LuRhO3 (E_g = 2.2 eV) is a semiconductor.

LuMo6Se8 is a metal, with no energy gap.

The valence and conduction bands of LiLuF4 are separated by 11.0 eV.

For Lu0.5Yb0.5VO4, the energy gap is approximately 3.66 eV.

The accepted value for the energy gap of Lu3NbO7 is about 3.8 eV.

The energy gap of LuMo6S8 is 0 eV, as it is metallic.